| Compound | Eg (eV) |
|---|---|
| germanium diarsenide | 1.06 |
| uranium digermanide | 0 |
| UFe2Ge2 | 0 |
| Ca3Al2Ge3O12 | 6.0 |
| Ag0.5Ga0.5Ge0.5Se2 | 1.86 |
| Cd12Ge17B8O58 | 4.27 |